Bi₂BrIO₂
Forbidden gap: 1.86 eV

Cs₂TiBr₆
Forbidden gap: 1.8 eV

CsPbBr2.7Cl0.3
Forbidden gap: 2.36 eV

CuAlBr₃Cl
Forbidden gap: 4.39 eV